Some typical values of the forbidden gap are 2.17 eV for NaSnAsS₄, 0 eV for NaAg₂, 0.9 eV for NaV₂O₅, 5.06 eV for NaH₄C₃N₃O₄, 3.4 eV for sodium metaniobate, 0.49 eV for NaCu₅S₃, 2.43 eV for Na₈Pb₂(Ge₂S₆)₂, 3.0 eV for Na₆ZnSe₄, 0.42 eV for sodium iridate and 0.28 eV for Pb0.975Na0.025Se0.5S0.25Te0.25.